Indium monoselenide is a semiconductor with a gap of approximately 1.25 eV.

The conduction band of tin(II) iodide lies approximately 2.4 eV above its valence band.

Ag0.65Bi0.45I2 possesses a gap of 1.5 eV.

CsNiI3 is known to have a gap of about 1.47 eV.

BiOBr0.875I0.125 is a semiconductor whose gap is approximately 2.0 eV.

The accepted value for the gap of cesium iodate is 4.2 eV.

Consider cesium triiodide (CsI3), which has a gap of 1.79 eV.

Chromium triiodide has a 1.2 eV gap.

Cs2AgBr2I is a wide-gap material with a gap of around 3.53 eV.

The gap of Cd2P3I is 1.74 eV.